Ag2BaGeS4
Energy gap: 2.12 eV

Cu0.2Ag0.8InTe2
Energy gap: 0.93 eV

Cu0.75Ag0.2InTe2
Energy gap: 0.93 eV

Cu0.55Ag0.4InTe2
Energy gap: 0.89 eV

silver tungstate (Ag2WO4)
Energy gap: 3.21 eV

KAg2PS4
Energy gap: 2.92 eV

CsZnAgS2
Energy gap: 2.12 eV

Ag8GeTe6
Energy gap: 0.43 eV

NbAgSe2O7
Energy gap: 3.12 eV

AgMnO2
Energy gap: 1.43 eV